LuCu₂Si₂ is metallic, so its band gap is 0 eV.

The valence and conduction bands of SrAlSiH are separated by 0.63 eV.

Ho₂Al₃Si₂ has no band gap: it is a metal.

The band gap of Ag₂In₂SiSe₆ is approximately 1.68 eV.